The accepted value for the band gap of CuNi(CN)₄ is around 2.7 eV.

UN is metallic, so its band gap is 0 eV.

What is the band gap of HfN? It has none, as it is a metal.

BaSrTa₂(NO₂)₂ is a semiconductor whose band gap is 1.95 eV.